The band gap is 2.3 eV for Li2PtO3, 3.74 eV for Li4P2S6, 0.11 eV for Li2RuO3 and 2.64 eV for LiGaGe2Se6.